Table 1. Band gap of some solids
Material	E_g (eV)
LaRhP	0
LaRhSi₃	0
Rh₃Y	0
MoRh₂	0
TiRh₃	0
Rh₁₇S₁₅	0
LiRh	0
LaRhO₃	1.6
NaRhO₂	1.8
BaRh₂	0